Measured properties

PuO2 (Fm-3m, give or take 0.1, from a fit that assumes a direct gap, at room temperature, by optical absorption, on an epitaxial film) by measurement -> optical gap 2.8 eV
Cs3Bi1.34Sb0.66Br9 (P-3m1, absorption edge) by measurement -> optical gap 2.49 eV
ZnCd3O4 (Fm-3m) by measurement -> optical gap 2.8 eV
Mg0.93Zn2.022Ga0.048O3 (P63mc, film, optical transmission) by measurement -> optical gap 3.89 eV
Cd0.98Pb0.02O (Fm-3m, film, optical absorption) by measurement -> optical gap 2.57 eV
VOCl (Pmmn, roughly, at an unstated temperature, by optical absorption, on thin flakes) by measurement -> optical gap 2.1 eV
K3Ta3(BO6)2 (P-62m, at an unstated temperature) by measurement -> optical gap 4.2 eV
Cs4PbI6 (R-3c, optical absorption) by measurement -> optical gap 3.38 eV
MoSe2 (P-6m2, film, 1 layer, micro-photoluminescence peak) by measurement -> optical gap 1.56 eV
Se (P21/c, optical transmission, 300 K) by measurement -> optical gap 2.2 eV
KSrCO3F (P-6m2, UV transmission cut-off wavelength) by measurement -> optical gap 6.36 eV
Sr2MgSi2O7 (P-421m, powder, host exciton peak in synchrotron VUV excitation spectrum, 10 K) by measurement -> optical gap 7.29 eV